Reported measurements

TiBr2 (P-3m1) | measured | unit cell c = 6.49 Å
Ba2VO4 (P21/c, powder) | measured | unit cell a = 6.019 Å
BaGaB4H3O10 (P-1, 293 K) | measured | unit cell 10.69 Å³ per atom
Cs2UCl6 (P-3m1) | measured | unit cell a = 7.504 Å, c = 6.054 Å, 32.80 Å³ per atom
Li2VF6 (P42/mnm, powder) | measured | unit cell a = 4.6 Å, c = 8.966 Å
Ca5Au4 (P21/c) | measured | unit cell 26.10 Å³ per atom
C24H10F2 (P21/c, 100 K) | measured | unit cell a = 12.595 Å, b = 7.889 Å, c = 14.168 Å
SnCo3C (Pm-3m, powder, 298 K) | measured | unit cell a = 3.812 Å
CrCoGe (P63/mmc, 300 K) | measured | unit cell a = 4.092 Å, c = 5.145 Å, 12.43 Å³ per atom
GdInPd2 (Fm-3m) | measured | unit cell a = 6.756 Å, 19.27 Å³ per atom
Ba2CaB6O12 (R-3) | measured | unit cell a = 7.165 Å, c = 17.68 Å, 12.48 Å³ per atom
InMnBr3 (Pnma) | measured | unit cell a = 9.431 Å, b = 3.99 Å, c = 15.353 Å